| Material | E_g (eV) |
|---|---|
| YMn2O5 | 1.21 |
| Ba2YInTe5 | 1.36 |
| Ru2YZn20 | 0 |
| Y2Cl3 | 1.14 |
| Pt2Si2Y | 0 |
| Ba3Y4O9 | 5.59 |
| Rh5Y | 0 |
| Ru2Y | 0 |
| LaS3Y | 2.0 |
| YMoB4 | 0.28 |